Thallium(I) iodide's bandgap is 2.8 eV.

For TlSbP₂S₆, Eg = 2.34 eV.

With a bandgap of about 2.04 eV, Tl₆SI₄ is a semiconductor.

Cs₂AgTlBr₆ has a 0.95 eV bandgap.

Tl₄GeS₄ is a semiconductor with a bandgap of 2.1 eV.

Thallium selenide iodide (Tl₆SeI₄) has a 1.86 eV bandgap.

The bandgap of AgTlTe₂ (0.6 eV) is narrower than that of Cs₂Tl₂Cl₆ (2.5 eV).

How wide is the bandgap in Tl₃NbS₄? It's about 2.58 eV.

UTl₃ is a metal (Eg = 0 eV).